The band gap is 0.26 eV for MnO2 (β), 1.4 eV for La2MnNiO6, 0.9 eV for bismuth manganite (BiMnO3) and 0 eV for dimanganese phosphide.